CaPd2Bi2 is a metal (E_g = 0 eV).

The accepted value for the band gap of Cd0.5Ca0.5O is 2.83 eV.

Sr2CaMoO6 is a semiconductor with a band gap of around 2.7 eV.

Ca3Fe2Cl2O5 has a band gap of around 2.08 eV.

The band gap of CaRuO3 is 0 eV, as it is metallic.

The valence and conduction bands of CsCa2Nb3O10 are separated by approximately 3.65 eV.